Laboratory data

- KI (Fm-3m): Temperature derivative of the volume compressibility of rock-salt KI at 1 bar, (∂β/∂T)_P with β = -(∂V/∂P)_T/V0. This mixed derivative equals minus the pressure slope of the volume expansivity (∂V/∂T)_P/V0, so the positive value means that thermal expansion falls under hydrostatic pressure: value (experimental) 5.12 1e-15 cm2/(dyne K)